Values from experiment

TiFeO3 (R3c, roughly, by magnetic susceptibility and heat capacity, on a polycrystal) | measured | Néel temperature 110 K